Reported measurements

By experiment, one obtains for Ca3Al2Si3O12 (Ia-3d, cubic garnet) a bulk modulus of 168.4 GPa. By experiment, one obtains for ZnFe2O4 (Fd-3m) a bulk modulus of 182.4 GPa. By experiment, one obtains for Ba0.42Ni4Sb8.2Sn3.8 (Im-3, 98% dense, 295 K) a bulk modulus of 75.63 GPa. Measurements on Al0.877Fe0.123OOH (Pmn21, delta phase, asymmetric hydrogen bonds, high-spin Fe3+) yield a bulk modulus of 147 GPa. By experiment, one obtains for CsCl (Pm-3m, 295 K) a bulk modulus of 18.2 GPa. By experiment, one obtains for Fe (Im-3m, body-centered cubic) a bulk modulus of 166.4 GPa. Measurements on Rb (Im-3m, powder, bcc (Rb-I), 300 K) yield a bulk modulus of 2.46 GPa. Measurements on VSi2 (P6422) yield a bulk modulus of 167.2 GPa. By experiment, one obtains for Ca(HO)2 (P-3m1, powder) a bulk modulus of 37.8 GPa. Measurements on SmS (Fm-3m) yield a bulk modulus of 50.3 GPa. By experiment, one obtains for MgSiO3 (R-3) a bulk modulus of 219 GPa. By experiment, one obtains for TiFeO3 (R-3) a bulk modulus of 177 GPa. By experiment, one obtains for Bi2Te3 (R-3m, powder) a bulk modulus of 28.1 GPa. Measurements on Al2Mo3C (P4132, powder, 293 K) yield a bulk modulus of 208.3 GPa. By experiment, one obtains for Mg3Sb2 (P-3m1) a bulk modulus of 36.4 GPa. Measurements on LiAg3(RhO3)2 (C2/m, powder, 293 K) yield a bulk modulus of 106 GPa.